Table 8. Gap of some solids
Material	Eg (eV)
Cd0.45Mg0.55Se	2.82
CsSc(SeO3)2	5.2
CuGaSSe	2.08
Al0.9In1.1Se3	2.3